The gap is 1.85 eV for AgAlSnSe4, 2.31 eV for AgAl0.2Ga0.8O2, 0 eV for Cu4Al3, 0 eV for Al2Mg3, 0 eV for CeAl4Ni and 0 eV for Ta3Al.